| Crystal | Energy gap (eV) |
|---|---|
| Mg3Sb1.5Bi0.5 | 0.28 |
| MgB₂ | 0 |
| Sr₂MgMoO₆ | 2.7 |
| Na₂MgPb | 0 |
| MgZn₂ | 0 |
| MgSrSnSe₄ | 1.8 |
| MgSiAs₂ | 1.83 |
| Mg₂Si | 0.78 |
| Zn0.5Mg0.5Ga2O4 | 4.75 |
| MgAgSb | 0.16 |